Laboratory data

## Na2IrO3 (C2/m): Long-range antiferromagnetic (zigzag) ordering temperature of undoped Na2IrO3 (x = 0); replacing as little as 5% of the Ir by Ru turns this order into a spin glass
Experimental results
value: 15 K